What is the band gap of PdH? It has none, as it is a metal.

C4H10N2O4 is characterized by a band gap of 5.1 eV.

With a band gap of approximately 1.87 eV, LaH3 is a semiconductor.

The valence and conduction bands of C28H20F4N6 are separated by around 0.81 eV.

The conduction band of C10H8 lies around 5.0 eV above its valence band.

The valence and conduction bands of (NH4)2PtI6 are separated by 1.36 eV.